For KSnAs, E_g = 0.65 eV. E_g(tin(II) iodide (SnI2)) = 2.4 eV. For K2Ag2SnS4, the energy gap is 2.66 eV. For AgInSnSe4, the energy gap is around 0.94 eV. CeIrSn is a metal, with no energy gap. For Mg2SnS4, the energy gap is 2.05 eV.